Bi2BrIO2 is a semiconductor whose bandgap is approximately 1.86 eV.

Ca3SiO is a semiconductor with a bandgap of approximately 0.87 eV.

Ca2Sb2O7 is characterized by a bandgap of approximately 4.02 eV.

BeO has a 10.6 eV bandgap.